Li0.9Zn0.1Ge1.9Ga0.1N3 has a wider band gap (3.72 eV) than Li3CuO3 (0.88 eV).

Consider lithium gallium nitride (Li3GaN2), which has a band gap of 4.15 eV.

The conduction band of Li2In2GeSe6 lies 2.3 eV above its valence band.